The valence and conduction bands of Cu3YSe3 are separated by 0.88 eV.

YV2Al20 has no energy gap: it is a metal.

YPO4 has an energy gap of 8.1 eV.

Bi0.5Y0.5VO4 is a semiconductor whose energy gap is around 2.7 eV.